CdFe2O4
Band-gap energy: 2.3 eV

Lu0.5Sc0.5FeO3
Band-gap energy: 1.75 eV

KBiFe2O5
Band-gap energy: 1.6 eV

Fe2SiS4
Band-gap energy: 1.54 eV

Bi2GaNbO7
Band-gap energy: 2.75 eV

Cu2Ga2.4ZnS5.6
Band-gap energy: 2.3 eV

BaGa2GeSe6
Band-gap energy: 2.22 eV

Ir2Ga9
Band-gap energy: 0 eV

UCoGa
Band-gap energy: 0 eV

Al0.4Ga0.6Sb
Band-gap energy: 1.16 eV